MoN
Gap: 0 eV

InMo6Se8
Gap: 0 eV

AlMo3
Gap: 0 eV

Mo6Se8
Gap: 0 eV

NdMo6S8
Gap: 0 eV

Mo6Te6I2
Gap: 0 eV